Cd(SbO3)2
Band-gap energy: 3.48 eV

cadmium silicon diarsenide
Band-gap energy: 1.55 eV

CdSc2S4
Band-gap energy: 2.3 eV

Cd0.277Hg0.723Te
Band-gap energy: 0.2 eV